Measured properties

Er (P63/mmc, film, 200 nm): Temperature below which a 200 nm (0001)-textured Er film on Nb/sapphire is ferromagnetic (c-axis cone, finite remanence); bulk Er orders this way at about 18 K, and the phase is suppressed in films of 50 nm and thinner | measured | value 20 K
ZrMnP (Pnma): Ferromagnetic Curie temperature (approximate) when Hf replaces all the Zr (isostructural HfMnP), down from about 370 K in ZrMnP | measured | value 320 K
Al(FeB)2 (Cmmm, powder): Curie temperature of the ferromagnetic component with Mn on 19% of the Fe sites, down from 292.4 K without Mn | measured | value 231.4 K
FeSi (P213, film, 5 nm, (111) face): Approximate ferromagnetic ordering temperature of the surface layer of a nominally 5 nm uncapped FeSi(111) film whose top is oxidised by air; bulk FeSi does not order | measured | value 120 K
YbMnSb2 (P4/nmm): Neel temperature, below which the Mn spins order as a C-type antiferromagnet (nearest neighbours antiparallel in the ab plane, parallel stacking along c, moments along c) | measured | value 345 K
Ca(CoAs)2 (I4/mmm): Néel temperature of A-type antiferromagnetic order with 3% of the Co replaced by Ni, down from 52 K in the Ni-free crystal | measured | value 22 K
V3O5 (C2/c, film): Lowering (positive means lower) of the I2/c to P2/c metal-insulator transition temperature, from about 417 K in a polycrystalline V3O5 film on c-cut sapphire to about 404 K in a more compressed one on r-cut sapphire, whose (001) spacing is 2.1% smaller, (100) spacing 0.71% smaller and (010) spacing 0.03% larger. The strain is inhomogeneous, not a defined biaxial one, and the authors say microstructure may also contribute | measured | value 14 K
GaPO4 (P3121): Approximate temperature of the direct alpha-quartz to beta-cristobalite structural transition on heating, with 62% of the Ga in GaPO4 replaced by Al (Al0.62Ga0.38PO4); lower than the 1253 K found for pure GaPO4 in the same study | measured | value 1083 K
Na2Cu2TeO6 (C2/m, powder): Spin-glass freezing temperature that appears when Na vacancies (holes) are introduced into the otherwise spin-gapped, unordered Na2Cu2TeO6; Na extracted with 2.0 M Br2, between the treatments found to leave 7% (1.5 M) and 20% (2.5 M) of Na sites vacant | measured | value 14 K
Nb (Im-3m, polycrystal): Melting temperature under a pressure of 50 GPa (2750 K at ambient pressure), approximate, from the temperature plateau on laser heating that follows the loss of the Bragg peaks | measured | value 3650 K
SnTe (Fm-3m): Temperature of the length anomaly in the measured thermal expansion that marks the change from rocksalt (above) to polar rhombohedral R3m (below); approximate | measured | value 85 K
Mn3Sn (P63/mmc, polycrystal): Temperature of the transition from inverse triangular antiferromagnetic order (above) to helical antiferromagnetic order (below) in Mn3.04Sn0.96 at 1.03 GPa hydrostatic pressure; pressure raises it from its ambient value | measured | value 200 K
CuInSe2 (I-42d, powder): Cu/In order-disorder temperature (chalcopyrite order below, cation-disordered sphalerite above) of CuInSe2 in equilibrium with Cu2In4Se7 and InSe, from the crossing of the two phases' measured EMF lines | measured | value 1050 K
Te2Mo (P21/m): Temperature at which the stacking transition into monoclinic 1T' (from the intermediate pseudo-orthorhombic Td* phase) begins on warming, in MoTe2 with about 9% of the Mo replaced by W | measured | value 305 K
Fe3Si (Fm-3m, polycrystal): Ferromagnetic Curie temperature of Fe1.6Co1.4Si (46.7% of the Fe in Fe3Si replaced by Co) | measured | value 1059 K
CaCo(SiO3)2 (C2/c, polycrystal): Temperature of the transition from the paramagnetic to the antiferromagnetic state on cooling CaCoSi2O6 (Néel temperature), from the magnetic susceptibility in 0.01 T | measured | value 11 K
KMnF3 (Pm-3m, powder): Neel temperature, below which the Mn spins order as a collinear G-type antiferromagnet (nearest Mn neighbours antiparallel), measured on cooling; at this temperature the cubic perovskite has slight tetragonal octahedral tilts | measured | value 86.8 K
Fe2B (I4/mcm): Ferromagnetic Curie temperature of (Fe1-xCox)2B with 20% of the Fe replaced by Co (x = 0.20) | measured | value 966 K
Mn2Sn (P63/mmc, polycrystal): Curie temperature (ferro- or ferrimagnetic to paramagnetic) of Ni2In-type Mn2Sn, melt-spun ribbon annealed at 450 degC | measured | value 265 K
CuGeO3 (Pmma): Néel temperature (antiferromagnetic order) with 6% of Ge replaced by Si; no spin-Peierls transition seen | measured | value 2.5 K
Al(FeB)2 (Cmmm, powder): Ferromagnetic Curie temperature with Mn on 9.6% of the Fe sites, down from 292.4 K without Mn | measured | value 264.6 K
AlVFe2 (Fm-3m, powder): Chemical order-disorder temperature of Fe2VAl on heating from ordered L21 to partly disordered B2, above which V and Al are mixed over each other's sites (V-on-Al and Al-on-V antisites). It is a transition temperature, not a single defect's formation energy | measured | value 1390 K
Mn3Sn (P63/mmc, polycrystal): Curie temperature (ferromagnetic to paramagnetic) of Mn2.2Fe0.8Sn, with 26.7% of the Mn replaced by Fe | measured | value 253 K
Sr2FeO3F (P4/nmm): Néel temperature of Sr2FeO3F with about 5% O/F site disorder: the Fe3+ (S = 5/2) spins order antiferromagnetically below about this temperature | measured | value 340 K
BaPbO3 (Imma, powder): Tetragonal-to-cubic transition temperature (loss of octahedral-tilt order on heating) of Ba0.8Sr0.2PbO3 (20% of Ba replaced by Sr); Sr raises it from 733 K in pure BaPbO3 | measured | value 793 K
CdSnAs2 (I-42d): Approximate order-disorder temperature of CdSnAs2: on heating above it, the chalcopyrite order of Cd and Sn is lost and they share the cation sites at random (zinc blende structure), just below melting at about 869 K | measured | value 860 K
ZrV2 (Fd-3m): Superconducting ordering temperature Tc of the ZrV2 Laves phase with half of the Zr replaced by Hf (slightly V-rich alloy of nominal composition V2.3Hf0.5Zr0.5), the highest Tc found in the V-Hf-Zr system; an absolute temperature, not a shift | measured | value 10.1 K
GdTiO3 (Pnma, film, 15 nm): Ferrimagnetic Curie temperature of a 15 nm GdTiO3 film (bulk: 32-34 K) | measured | value 31.8 K
Fe2O3 (R-3c, film): Upper bound on the Morin (spin-reorientation) temperature of hematite with 1% Zn: it stays a canted, weakly ferromagnetic antiferromagnet with in-plane spins down to this lowest measured temperature, whereas the undoped film turns to c-axis antiferromagnetic order at about 200 K | measured | value 5 K
Ce(GaPd)2 (P4/nmm, polycrystal): Temperature below which tetragonal CePd2Ga2 distorts to a lower-symmetry structure under 3 GPa of hydrostatic compression (up from 125 K at ambient pressure) | measured | value 195 K
MnSiN2 (Pna21, powder): Curie-Weiss temperature of paramagnetic MnSiN2, fitted between 500 and 800 K (negative means antiferromagnetic Mn-Mn exchange dominates; the range may be too near the Néel temperature for a true Curie-Weiss law) | measured | value -832 K
MnNiO3 (R-3, powder): Ferrimagnetic Curie temperature of ilmenite MnNiO3 with all of the Ni replaced by Co (x = 1, CoMnO3); lower than the 437 K of unsubstituted NiMnO3 | measured | value 391 K